Measured properties

| compound | elastic constant C12 [GPa], measured |
|---|---|
| Al0.995Fe0.005HO2 (Pnma) | 100 |
| MgO (Fm-3m, rock salt, 300 K) | 95 |
| YNi2B2C (I4/mmm, 300 K) | 145 |
| WSi2 (I4/mmm) | 122 |